Measured properties

Measurements on ScF3 (P63/mmc, 305 K) yield a unit cell of a = 7.82 Å, c = 8.02 Å, 17.7 Å³ per atom.